What is the band gap of UAu2In? It has none, as it is a metal. Au5Al2 is a metal (E_g = 0 eV). With a band gap of approximately 0.77 eV, AuIn5Te8 is a semiconductor. For AuTl2, the band gap is zero.